How wide is the forbidden gap in Sn2SbSe2I3? It's 1.22 eV. Cu3LiSn2O6 possesses a forbidden gap of 2.2 eV. How wide is the forbidden gap in K2Ag2SnSe4? It's around 1.8 eV. For Ni3Sn, the forbidden gap is zero.